| Material | Energy gap (eV) |
|---|---|
| TaP | 0 |
| Ta3PbS6 | 0 |
| Ta3Rh | 0 |
| KTa0.5Nb0.5O3 | 3.6 |